| Crystal | E_g (eV) |
|---|---|
| CeRhSn₂ | 0 |
| CeClO | 3.05 |